Nb₅Se₄ is a metallic conductor, and has no bandgap.

For Cu2CdGeS3.2Se0.8, $E_g$ = 1.88 eV.

Ba₂GdInSe₅ has a bandgap of 2.24 eV.

What is the bandgap of BaCuSeF? It is 3.0 eV.

The accepted value for the bandgap of CsHgSbSe₃ is around 1.65 eV.

SrGeOSe₂'s bandgap is 3.16 eV.

Another example is Cd0.45Mg0.55Se, with a bandgap of around 2.82 eV.

It takes around 1.2 eV to lift an electron across the bandgap of CsHfCuSe₃.

Take the bandgap of CdGa₂Se₄ to be 2.43 eV.

SnSe₂'s bandgap is 1.0 eV.